Going from Ag2PbSiS4 to Cu2MgSiS4, the band gap rises from 1.87 eV to 3.2 eV. Cu2SrSiS4 is a wide-gap material. Its band gap is 3.04 eV. AgGaSiSe4 has a band gap of 2.63 eV. Cu1.93Zn0.98Si1.03Se4's band gap is 2.22 eV. Mn5Si3 is a metal (Eg = 0 eV). Another example is MgSiP2, with a band gap of 2.03 eV. What is the band gap of CeRuSi? It has none, as it is a metal. Mg2Ge0.8Si0.2 is characterized by a band gap of approximately 0.71 eV. Eg(ZnSe0.91Te0.09) = 2.42 eV.